Band gap
- Ca3Ir4Sn13: 0 eV
- calcium titanium trioxide: 3.5 eV
- Ca2Sb2O2S3: 2.36 eV
- calcium metatantalate (CaTa2O6): 4.0 eV